SBT (SrBi2Ta2O9) (E_g = 4.0 eV) is a wide-gap material. MoH2Te2O8 is a wide-gap material whose band gap is about 3.39 eV. The conduction band of BaZr0.5Sn0.5O3 lies 4.2 eV above its valence band. Take the band gap of AgCNO to be about 4.0 eV.